[experimental] Au (Fm-3m, polycrystal, 273 to 373 K): Volume at 100 °C divided by volume at 0 °C for pure silver, the fully substituted end of the gold-silver series, against 1.004411 for pure gold: value = 1.0058 ratio V(100 °C)/V(0 °C)